Table 7. Bandgap of some solids
Material	Eg (eV)
YTaN2O	2.1
Cd2BiVO6	2.78
calcium metatantalate (CaTa2O6)	4.0
Ba5Nb4O15	3.8